Experimental results

As measured, NdMnAsO0.95F0.05 (P4/nmm, doped, tetragonal ZrCuSiAs type, 290 K) is found to have a bulk modulus of 74 GPa.

Ge4TeSe3 (P63mc) was studied experimentally, and its bulk modulus equals 20 GPa.

As measured, Bi2S3 (Pnma) is found to have a bulk modulus of 37 GPa.

As measured, Pt (Fm-3m) is found to have a bulk modulus of 277 GPa.

As measured, Bi0.2Sb1.8Te3 (R-3m) is found to have a bulk modulus of 29 GPa.

NaI (Fm-3m, 4.2 K) was studied experimentally, and its bulk modulus equals 18 GPa.

As measured, Si3N4 (P63/m) is found to have a bulk modulus of 259 GPa.

As measured, Zr0.942Y0.058O1.971 (P42/nmc) is found to have a bulk modulus of 190 GPa.

Ti2GaN (P63/mmc, powder) was studied experimentally, and its bulk modulus equals 189 GPa.

As measured, Hf (P63/mmc, hcp (alpha)) is found to have a bulk modulus of 113 GPa.

As measured, B2W (P63/mmc, powder) is found to have a bulk modulus of 349 GPa.

CaIrO3 (Cmcm, powder) was studied experimentally, and its bulk modulus equals 180 GPa.

RbEuFe4As4 (P4/mmm, powder, tetragonal 1144 type, 300 K) was studied experimentally, and its bulk modulus equals 51 GPa.

KNbO3 (Amm2) was studied experimentally, and its bulk modulus equals 142 GPa.

Ga2SeTe2 (F-43m, powder, defect zincblende, aperiodic 2D vacancy structures, 300 K) was studied experimentally, and its bulk modulus equals 38 GPa.

As measured, C3N4 (P63/m) is found to have a bulk modulus of 417 GPa.

Re0.10Mo0.90B2 (R-3m) was studied experimentally, and its bulk modulus equals 274 GPa.

As measured, NaAl(SiO3)2 (C2/c) is found to have a bulk modulus of 134 GPa.

P (Cmce, powder, A17 orthorhombic, 300 K) was studied experimentally, and its bulk modulus equals 30 GPa.

YBO3 (C2/c, nanostructure, monoclinic pseudo-vaterite, 300 K) was studied experimentally, and its bulk modulus equals 163 GPa.

As measured, FeB4 (Pnnm, orthorhombic Pnnm, 300 K) is found to have a bulk modulus of 252 GPa.

As measured, BaLiF3 (Pm-3m, powder) is found to have a bulk modulus of 76 GPa.

As measured, TaSi2 (P6422, 295 K) is found to have a bulk modulus of 192 GPa.

Pr (P63/mmc, 4-layer polytype) was studied experimentally, and its bulk modulus equals 29 GPa.